Laboratory data

K3NpO2F5 (I41/a) | lab-measured | unit cell a = 9.129 Å, c = 18.076 Å, 17.12 Å³ per atom